The bandgap is 0.23 eV for BaZn2As2, 1.9 eV for BaMnSnS4, 2.4 eV for Li2BaGeSe4, 3.35 eV for Ba0.4Sr0.6Nb2O6, 0.41 eV for BaMn2Sb2 and 1.6 eV for Ba2LaBiO6.